The band gap is 0.7 eV for indium mononitride (InN), 0 eV for Ba3N, 4.95 eV for C4H8N2O3, 1.3 eV for Cu(NCS)2, 4.16 eV for CaSiN2 (orthorhombic), 2.0 eV for Li0.02Mg0.99Zr0.99N2, 6.2 eV for aluminum nitride (AlN), 0 eV for chromium heminitride (Cr2N), 4.4 eV for lithium aluminum nitride and 3.2 eV for calcium magnesium nitride.